Band gap
- NdOs4Sb12: 0 eV
- Cs3Sb1.86Bi0.14Cl9: 2.88 eV